InAs0.76P0.24 has a forbidden gap of around 0.61 eV. AuIn has no forbidden gap: it is a metal. Ba₃In₂Cu₂S₂O₅ is known to have a forbidden gap of 1.77 eV. With a forbidden gap of approximately 1.15 eV, Cd(InTe₂)₂ is a semiconductor. InTlSnS₄ (Eg = 1.8 eV) is a semiconductor. CuIn0.88Ga0.12Se2 exhibits a forbidden gap of around 1.02 eV. For indium(II) telluride, Eg = 0.22 eV. Take the forbidden gap of yttrium indium oxide (YInO₃) to be about 3.8 eV. In0.8Ga1.2HgSe4 has a forbidden gap of about 1.89 eV. CePt₂In₇ is a metal (Eg = 0 eV).